Laboratory data

Experiments find that NdFeO3 (Pnma, 300 K) has a highest zone-centre phonon of 647.5 cm⁻¹.

Experiments find that Te (P3121, crystalline tellurium (helical chains)) has a highest zone-centre phonon of 144 cm⁻¹.

Experiment gives LiBr0.2Cl0.8 (Fm-3m, film, 295 K) a highest zone-centre phonon of 189 cm⁻¹.

Experiment gives LiC12 (P6/mmm) a highest zone-centre phonon of 1590 cm⁻¹.

Experiment gives Ba3(PO4)2 (R-3m, powder) a highest zone-centre phonon of 1043 cm⁻¹.

Experiments find that Hg2Br2 (I4/mmm, tetragonal) has a highest zone-centre phonon of 221 cm⁻¹.

Experiments find that Bi2Te2Se (R-3m, ordered tetradymite, quintuple layers Te-Bi-Se-Bi-Te, 10 K) has a highest zone-centre phonon of 154.6 cm⁻¹.

Experiment gives CsAgPSe3 (P21/c, powder) a highest zone-centre phonon of 452 cm⁻¹.

Experiments find that Li2NH (Fd-3m, powder, low-temperature ordered anti-fluorite superstructure) has a highest zone-centre phonon of 3180 cm⁻¹.

Experiments find that LiI (Fm-3m, film) has a highest zone-centre phonon of 144 cm⁻¹.

Experiments find that S (Pbcn, 173 K) has a highest zone-centre phonon of 470.5 cm⁻¹.

Experiments find that Pr2Ir2O7 (Fd-3m, cubic pyrochlore, 300 K) has a highest zone-centre phonon of 656.4 cm⁻¹.

Experiments find that GeO2 (P42/mnm, rutile) has a highest zone-centre phonon of 870 cm⁻¹.

Experiments find that Ge0.946Sn0.054 (Fd-3m, diamond-type random alloy) has a highest zone-centre phonon of 296.8 cm⁻¹.

Experiment gives HoPO4 (I41/amd, 295 K) a highest zone-centre phonon of 1055 cm⁻¹.

Experiment gives GaAs0.725P0.275 (F-43m) a highest zone-centre phonon of 359.5 cm⁻¹.